Ba3Lu4O9 is an insulator whose bandgap is 5.64 eV.

Lu0.5Dy0.5VO4 possesses a bandgap of 3.64 eV.

The conduction band of Li0.5Zn0.5Ge1.5Ga0.5N3 lies 3.27 eV above its valence band.

LiGe2N3's bandgap is around 4.16 eV.

The bandgap of LiGa2Rh is 0 eV, as it is metallic.

Li2BaSiSe4 is a semiconductor with a bandgap of approximately 2.47 eV.

With a bandgap of 2.86 eV, LiInSe2 is a semiconductor.

Li2CdSiS4 is characterized by a bandgap of 3.76 eV.

LiInS2's bandgap is about 3.57 eV.

The bandgap of LiLaMgWO6 is 3.7 eV.